In the laboratory, CePt3Si (P4mm) shows a melting point of 1660 K.
According to lab measurements, AgGd (Pm-3m) has a melting point of 1370 K.